CsB3O5
Band gap: 7.42 eV

Cs3Bi2Br6.75Cl2.25
Band gap: 2.67 eV

CsVO3
Band gap: 3.1 eV

CsTl0.9Cl3
Band gap: 2.5 eV

CsSnBrCl2
Band gap: 2.42 eV

CsCdTbSe3
Band gap: 2.67 eV